Table 4. Bandgap of some solids
Material	Eg (eV)
ytterbium orthoniobate (YbNbO4)	4.9
CsCa2Nb3O10	3.65